The band gap of Cs3Bi2Br9 is around 2.54 eV.

Tl2TeBr6 is a semiconductor. Its band gap is around 2.06 eV.

$E_g$(BiTeCl) = 0.7 eV.

With a band gap of 2.88 eV, Cs3Sb0.48Bi1.52Cl9 is a semiconductor.

The accepted value for the band gap of LiBi4Nb3O14 is 3.0 eV.

For Bi6Tl3, the band gap is zero.